Si3(BiO3)4 (Eg = 4.35 eV) is a wide-gap material. The energy gap in LaFe0.5Mo0.5O3 amounts to about 2.03 eV. The accepted value for the energy gap of V2PO5 is 0.48 eV. PbCO3 exhibits an energy gap of about 4.4 eV.